{"formula": "SnS (Pnma, along a, at room temperature, by infrared measurements, on a single crystal)", "source": "measured", "hole mass [mₑ]": 1}